What is the band gap of CuCo₂S₄? It has none, as it is a metal. CoAl is metallic, so its band gap is 0 eV. Co₂FeGa is metallic, so its band gap is 0 eV. CoS₂ is a metallic conductor, and has no band gap. Another example is Co₂GeO₄, with a band gap of 3.16 eV. Ba₂CoO₂Ag₂Se₂ is a semiconductor whose band gap is approximately 1.49 eV.